Band gap
- PdGa₅: 0 eV
- silver gallium ditelluride (AgGaTe₂): 1.32 eV